Table 9. Forbidden gap of some solids
Material	Eg (eV)
DyMn2O5	1.78
EuMn2P2	0.68
Cu2MnSnS4	1.59
K0.3MoO3	0.15
AgMo6S8	0
MoBe12	0
Mo3P	0
MoWS4	1.4
GdMo6S8	0
Sr2MgMoO6	2.7